Experimental results

| formula | unit cell, lab-measured |
|---|---|
| KGaSe2O6 (Pnma, 173 K) | a = 14.975 Å, b = 5.325 Å, c = 7.287 Å, 14.53 Å³ per atom |
| BaSnP2O8 (C2/m, 293 K) | 14.13 Å³ per atom |